The band gap of zinc disulfide (ZnS₂) (2.7 eV) is narrower than that of Zn₄In₂S₇ (2.79 eV). CsZnPrTe₃ is known to have a band gap of 2.12 eV. Going from FeZnMo₃O₈ to Zn₄B₆O₁₃, the band gap rises from 1.2 eV to 5.8 eV. The conduction band of zinc monoantimonide lies approximately 0.56 eV above its valence band.